composition & method & value [meV/kbar] \\
\hline
Bi2S3 (Pnma, 290 K): Hydrostatic pressure coefficient of the lowest direct optical transition E1 (the absorption-edge gap, about 1.30 eV) of Bi2S3 at 290 K, from a linear fit within 0-20 kbar; negative means the gap narrows under compression (hydrostatic, not uniaxial) & experiment & -5.5 \\